The conduction band of Bi2ClIO2 lies 1.86 eV above its valence band.

The energy gap of Bi4ClI3O4 is 1.81 eV.